Ag2PbSiS4 has a band gap of about 1.87 eV. The band gap of Ba0.42Sr0.58Si2 is around 1.17 eV. Platinum monosilicide (PtSi) is metallic, so its band gap is 0 eV. Another example is Si0.096Ge0.882Sn0.022, with a band gap of 0.74 eV. The band gap of Ce5Si3 is 0 eV, as it is metallic. What is the band gap of EuIr2Si2? It has none, as it is a metal. For scandium monosilicide (ScSi), the band gap is zero. The conduction band of BaYSi4N7 lies about 4.9 eV above its valence band. Lutetium oxyorthosilicate is an insulator. Its band gap is 6.6 eV. Osmium disilicide (OsSi2) (E_g = 1.4 eV) is a semiconductor.